| composition | unit cell, measured |
|---|---|
| AgYMo2O8 (I-4) | a = 5.214 Å, c = 11.44 Å |
| MgH18C6S2N4O12 (P-1, 298 K) | 9.91 Å³ per atom |
| EuGaO3 (Pnma, 295 K) | c = 5.351 Å |
| VO2 (P42/mnm, film, 55 nm) | c = 2.866 Å |
| C11H9NO2Se (P-1, 123 K) | 10.81 Å³ per atom |
| LaAlSi (I41md, 150 K) | a = 4.306 Å, c = 14.664 Å |
| C4O2S4 (P21/c) | a = 3.932 Å, b = 10.886 Å, c = 8.3 Å |
| Ba3Ho2O5Cl2 (I4/mmm, 200 K) | a = 4.401 Å, c = 24.681 Å |